Band gap
- BaNb2P2O11: 3.55 eV
- Ag6Ge10P12: 0.76 eV
- Rb2MnP2Se6: 2.41 eV
- InAs0.81P0.19: 0.56 eV
- Al1.04In0.96P2: 2.3 eV
- Rb4GeP4S12: 3.0 eV